Reported measurements

As measured, BiTeCl (P63mc, polar hexagonal layered, optical spectroscopy) is found to have a band gap of 0.7 eV.